Forbidden gap
- PbBiO2Br: 2.47 eV
- WO2Cl2: 2.8 eV